CsEuCl3 has a 2.91 eV band gap. The band gap of EuCo2Si2 is 0 eV, as it is metallic.